Values from experiment

compound & method & refractive index \\
\hline
GaAs (F-43m, film, at 1550 nm, zinc blende, 293 K) & experiment & 3.378 \\
CaWO4 (I41/a, at 2500 nm, in the basal plane) & experiment & 1.872 \\
Mg3(BO3)2 (Pnnm, at 589 nm, least principal value) & experiment & 1.652 \\
Ca2ZnSi2O7 (P-421m, at 589 nm, in the basal plane) & experiment & 1.669 \\
AgGaS2 (I-42d, at 2000 nm, along c) & experiment & 2.3637 \\
BaTi(SiO3)3 (P-6c2, at 589 nm, in the basal plane) & experiment & 1.757 \\
TiO2 (Pbca, at 589 nm, greatest principal value) & experiment & 2.7 \\
SiO2 (P41212, powder, at 589 nm, in the basal plane) & experiment & 1.486 \\
PbCrO4 (P21/c, at 671 nm, least principal value) & experiment & 2.31 \\
Zn2PHO5 (P-1, at 589 nm, middle principal value) & experiment & 1.705 \\
NaSc(SiO3)2 (C2/c, at 589 nm, middle principal value) & experiment & 1.715 \\
PbSO3 (P21/m, at 589 nm, greatest principal value) & experiment & 2.085 \\
FeH2SO5 (C2/c, at 589 nm, least principal value) & experiment & 1.591 \\
ZnGeP2 (I-42d, at 800 nm, along c) & experiment & 3.3915 \\
SiC (P63mc, at 546.1 nm, along c) & experiment & 2.7237 \\
CdSe (P63mc, at 2000 nm, along c, 295 K) & experiment & 2.4873 \\